The conduction band of PbBiO2Br lies approximately 2.47 eV above its valence band.

CsSnCl0.3Br2.7 is a semiconductor whose bandgap is about 1.87 eV.

The valence and conduction bands of KZn2BO3Br2 are separated by 5.93 eV.

The valence and conduction bands of RbPb2Br5 are separated by around 3.51 eV.

Cs2PdBr6 (Eg = 1.6 eV) is a semiconductor.

Ba1.812H2.618Br has a 3.1 eV bandgap.

It takes around 1.64 eV to lift an electron across the bandgap of Cs2AgSbBr6.

The conduction band of Cs2SnCl2.57Br3.43 lies 3.51 eV above its valence band.

With a bandgap of about 4.39 eV, CuAlBrCl3 is a wide-gap material.

CsPbBr2.1Cl0.9 has a 2.47 eV bandgap.